The gap of Li3N is about 2.2 eV. How wide is the gap in Li2PtO3? It's 2.3 eV.